For Pb3.0SBr2.6I1.5, $E_g$ = 2.33 eV.

The accepted value for the band gap of CuAlBr2Cl2 is around 4.39 eV.

The accepted value for the band gap of barium bromide fluoride is 8.3 eV.

The valence and conduction bands of Cs2TeBr4I2 are separated by 1.73 eV.

The accepted value for the band gap of CsPb2Br5 is approximately 3.4 eV.

Mercury(II) bromide (HgBr2) has a band gap of 3.6 eV.